The band gap of IrSn2 is 0 eV, as it is metallic.

Tl2SnTe5 is a narrow-gap material whose band gap is about 0.25 eV.

BaSn5 is a metal, with no band gap.

With a band gap of around 3.88 eV, Na3Sn2ClF6 is a wide-gap material.